The accepted value for the bandgap of Hg0.8Cd0.2Te is around 0.17 eV. The accepted value for the bandgap of CdSnAs2 is approximately 0.26 eV. CdP4 (E_g = 1.0 eV) is a semiconductor. What is the bandgap of Zn0.05Cd0.95S? It is 2.48 eV. Consider Cd0.9482Zn0.0518Te, which has a bandgap of approximately 1.54 eV. With a bandgap of approximately 2.02 eV, CdP2 is a semiconductor.